The bandgap is 0 eV for Hg₃Zr, 0 eV for ZrTe₃, 1.97 eV for BaZrN₂ and 0 eV for Zr0.75Nb0.25B2.